Experimental results

According to lab measurements, Li (Im-3m, 293 K) has a unit cell of a = 3.511 Å, 21.63 Å³ per atom. In the laboratory, Ba0.83K0.17Fe2As2 (I4/mmm, 295 K) shows a unit cell of a = 3.945 Å, c = 13.132 Å. According to lab measurements, Mg3P2 (Ia-3) has a unit cell of a = 12.01 Å, 21.65 Å³ per atom. According to lab measurements, Ti3AlCN (P63/mmc) has a unit cell of a = 3.04 Å, c = 18.365 Å. According to lab measurements, TlCaZrF7 (Cmcm, powder) has a unit cell of c = 8.486 Å. According to lab measurements, C10H9NO (P21, 293 K) has a unit cell of a = 7.524 Å, b = 5.545 Å, c = 10.298 Å. In the laboratory, NaMgAs (P4/nmm) shows a unit cell of a = 4.422 Å. According to lab measurements, Sr0.98Co0.02TiO3 (Pm-3m, doped, cubic perovskite, 300 K) has a unit cell of a = 3.898 Å.